{"formula": "PrFeAsO (Cmme, powder, orthorhombic Cmma, 5 K)", "source": "experimental", "unit cell": "a = 5.637 Å, b = 5.606 Å, c = 8.597 Å"}
{"formula": "PH2NF2 (P21/c)", "source": "experimental", "unit cell": "12.36 Å³ per atom"}
{"formula": "K2PAu (Cmcm)", "source": "experimental", "unit cell": "a = 9.787 Å, b = 7.395 Å, c = 6.168 Å"}
{"formula": "Mg2Ni0.9Co0.1 (P6222)", "source": "experimental", "unit cell": "a = 5.211 Å, c = 13.265 Å"}